Experimental results

Al4Bi2O9 (Pbam, powder): Slope da/dx of the lattice constant a with the nominal fraction x of Al replaced by Ga in Bi2(GaxAl1-x)4O9, from a linear fit over x = 0 to 1 with intercept 7.7194 A (positive means expansion; Ga enters both the 4-fold and 6-fold sites, preferring the 4-fold) by measurement -> value 0.209 A per unit x
TePb (Fm-3m): Slope of the cubic lattice constant of Pb1-xGexTe with the Ge fraction x on the Pb site at room temperature, da/dx, in the Vegard line a = 6.462 - 0.472x A (negative: Ge shrinks the lattice) by measurement -> value -0.472 A per unit x